ZnSc2Se4 has a bandgap of 1.35 eV. Sb2Se1.5Te1.5 has a bandgap of 0.09 eV.